Mo0.91W0.09Te2 has a 0.98 eV forbidden gap.

PbSe0.5Te0.5 possesses a forbidden gap of 0.3 eV.

CdSe0.4Te0.6 has a forbidden gap of 1.4 eV.

The conduction band of YCuTe₂ lies 0.6 eV above its valence band.

How wide is the forbidden gap in Cs₂Te? It's 3.3 eV.

CsCdInTe₃ is a semiconductor whose forbidden gap is around 1.78 eV.